| Material | Energy gap (eV) |
|---|---|
| Ba3ScInO5Cu2S2 | 2.41 |
| BaZnSnS4 | 3.25 |
| Ba2SnSe3F2 | 2.49 |
| Ba3Ge2O4Te3 | 2.08 |